The forbidden gap of AgF2 is 2.2 eV.

$E_g$(MgF2) = 12.2 eV.

LiF is characterized by a forbidden gap of around 13.7 eV.

Ag2F is a metal ($E_g$ = 0 eV).

Ba2SnSe3F2 possesses a forbidden gap of 2.49 eV.

Take the forbidden gap of SnB2O3F2 to be around 5.1 eV.

What is the forbidden gap of PbSnF4? It is approximately 3.5 eV.

It takes 12.0 eV to lift an electron across the forbidden gap of CaF2.

For NH4Be2BO3F2, the forbidden gap is approximately 8.12 eV.

$E_g$(HgEuSnS4) = 2.14 eV.